ScV0.2P0.8O4
Forbidden gap: 4.18 eV

NaSc(SeO₃)₂
Forbidden gap: 5.5 eV

scandium diboride (ScB₂)
Forbidden gap: 0 eV

scandium
Forbidden gap: 0 eV

NaScTe₂
Forbidden gap: 1.2 eV

scandium niobate (ScNbO₄)
Forbidden gap: 4.8 eV